UIr is metallic, so its bandgap is 0 eV. UPdSb is a metal, with no bandgap. UIr2Zn20 has no bandgap: it is a metal. The bandgap of UPt2Ge2 is 0 eV, as it is metallic. UCo2 has a bandgap of 0 eV. It is a metal. UPd2Ga is metallic, so its bandgap is 0 eV.